Measured properties

TbNi10Si2 (P4/nmm, of the Tb moments, by neutron diffraction, on a powder, for Tb) | experimental | Néel temperature 4.5 K
Mn3PdN (Pm-3m) | experimental | Néel temperature 285 K